Another example is magnesium silicon nitride (MgSiN₂), with a band gap of about 5.6 eV.

Ca₂ZnN₂ possesses a band gap of 1.6 eV.

Sr3.00N0.92O0.060Sb1.00 is characterized by a band gap of approximately 1.15 eV.

The accepted value for the band gap of Bi₂O₂NCN is around 1.8 eV.

It takes around 5.0 eV to lift an electron across the band gap of Mg₂PN₃.

Copper(II) tetracyanonickelate is a semiconductor. Its band gap is approximately 2.7 eV.

Li0.95Zn0.05Ge1.95Ga0.05N3 has a wider band gap (3.81 eV) than C₇H₈N₂O₂ (2.49 eV).

Aluminum nitride is an insulator. Its band gap is 6.2 eV.

Thorium(IV) nitride is characterized by a band gap of 1.7 eV.